Values from experiment

Task: give the experimental result for CuInSe2 (I-42d, calorimetric).
Answer: Debye temperature 222 K

Task: give the experimental result for Sr3ZnPtO6 (R-3c, powder, calorimetric).
Answer: Debye temperature 396 K